RbPbCO3F
Band gap: 4.1 eV

GePb4Se5
Band gap: 0.35 eV

Pb9Sb22S42
Band gap: 1.48 eV

Pb3.0SBr1.2I2.8
Band gap: 2.26 eV